How wide is the energy gap in K3WO3F3? It's 4.3 eV.

The energy gap in BaTeO3 (P21/m) amounts to around 3.7 eV.

Take the energy gap of SrCrO4 to be 2.44 eV.

SnPbO3 and BaMoO4 have energy gaps of 2.8 and 4.43 eV, respectively.

V6O13 is a narrow-gap material with an energy gap of 0.12 eV.

The energy gap of C4H8N2O3 is 4.95 eV.

For Bi12TiO20, the energy gap is around 3.1 eV.

Take the energy gap of Ho4O4Se3 to be 1.34 eV.

The energy gap of ScNb(PbO3)2 is 3.2 eV.